How wide is the bandgap in Sr2CaTeO6? It's about 3.75 eV.

$E_g$(SrIn2O4) = 3.6 eV.